Eg(gadolinium orthosilicate (Gd2SiO5)) = 5.95 eV. Ba2GdInSe5 is a semiconductor whose band gap is 2.24 eV. Gadolinium monotelluride (GdTe) has no band gap: it is a metal. The accepted value for the band gap of gadolinium sesquisulfide is approximately 2.55 eV. How wide is the band gap in gadolinium stannate? It's 4.9 eV. GdRh3C has no band gap: it is a metal. The band gap is 2.53 eV in gadolinium fluorosulfide, against 1.88 eV in Gd2Ti2S2O5. Gadolinium sesquichloride (Gd2Cl3) is a semiconductor with a band gap of 0.85 eV. Take the band gap of AgAl0.2Ga0.8O2 to be 2.31 eV.